Bandgap
- CuGaSe0.75Te1.25: 1.44 eV
- Ga0.85In0.15Se: 1.89 eV
- PuCoGa5: 0 eV
- Ga1.04In0.96P2: 1.9 eV